Laboratory data

According to lab measurements, LiHCO2 (C2/c, 121 K) has a unit cell of 12.03 Å³ per atom.
According to lab measurements, LaP (Fm-3m) has a unit cell of a = 6.013 Å, 27.18 Å³ per atom.